Measured properties

- GdTiGe (I4/mmm, by magnetic measurements, on a polycrystal): Curie temperature (measured) 376 K
- AlCo2Tb2 (Immm, roughly, by neutron diffraction, on a polycrystal): Curie temperature (measured) 111 K
- MnSnAu (F-43m): Curie temperature (measured) 570 K
- Nd4Sb3 (I-43d, roughly, by magnetisation measurements, on a polycrystal): Curie temperature (measured) 72 K